What is the bandgap of Ba0.6Sr0.4TiO3? It is 3.1 eV.

Sr3Al2O6 possesses a bandgap of 6.3 eV.

Sr2GaSbO6 is a wide-gap material. Its bandgap is around 3.83 eV.

Pb0.4Ca0.3Sr0.3MoO4 has a bandgap of around 3.4 eV.

The bandgap of Sr2Co(BO3)2 (3.5 eV) is narrower than that of Li2SrSiS4 (3.94 eV).

SrAlSiH and SrLiAl3N4 have bandgaps of 0.63 and 4.7 eV, respectively.

Sr3GeOSe4 has a bandgap of around 3.52 eV.

What is the bandgap of SrGa2S4? It is 4.4 eV.